What is the band gap of SnBi2S4? It is approximately 0.54 eV. InCuSnS4 is a semiconductor whose band gap is 1.52 eV. K2Hg3Sn2S8 has a 2.4 eV band gap. Zinc tin antimonide (ZnSnSb2) is characterized by a band gap of approximately 0.4 eV.